GaNb4Se8 is a narrow-gap material whose energy gap is 0.12 eV. How wide is the energy gap in CsLa2Ti2NbO10? It's 3.85 eV. Nb2Ru3 has no energy gap: it is a metal. The accepted value for the energy gap of CuNb2O6 is 1.9 eV. NbNi2Sn has no energy gap: it is a metal. NbAs is a metallic conductor, and has no energy gap.